Reported measurements

CeMn2Si2 (I4/mmm, powder, ThCr2Si2-type tetragonal, for Mn, 4 K) was studied experimentally, and its ordered moment equals 2.01 μB. As measured, CuWO4 (P-1, triclinic cuproscheelite, for Cu) is found to have an ordered moment of 0.67 μB. As measured, Er2Cr2C3 (C2/m, powder, for Er, 1.7 K) is found to have an ordered moment of 8.2 μB. As measured, Ca3MnZnO6 (R-3c, at 5 K, by neutron diffraction, on a powder, for Mn) is found to have an ordered moment of 2.36 μB. As measured, Fe2.71Ge0.95Te2 (P63/mmc, for Fe, 60 K) is found to have an ordered moment of 1.4 μB. Co2Mn0.91Si0.93 (Fm-3m, film, 1.13 nm, (001) face, for Mn, 300 K) was studied experimentally, and its ordered moment equals 3.35 μB. As measured, CoC2(SN)2 (C2/m, at 1.5 K, by neutron diffraction, on a powder, for Co) is found to have an ordered moment of 3.02 μB. MnNi3 (Pm-3m, roughly, for Ni) was studied experimentally, and its ordered moment equals 0.31 μB.